The band gap of V3Ir is 0 eV, as it is metallic.

For Ir5Th, the band gap is zero.

Ir2Si2Th is a metal (E_g = 0 eV).

For Ir2Sc, the band gap is zero.

In3Ir is a metal, with no band gap.

Iridium diphosphide's band gap is approximately 1.1 eV.

La3Ir3O11 is characterized by a band gap of 0.06 eV.

Ir6In32S21 exhibits a band gap of around 1.48 eV.

Ca3Ir4Sn13 has no band gap: it is a metal.

For Pr3IrO7, the band gap is approximately 0.5 eV.